Eg(caesium iodide (CsI)) = 6.2 eV.

Cesium europium tribromide is a semiconductor with a bandgap of around 2.9 eV.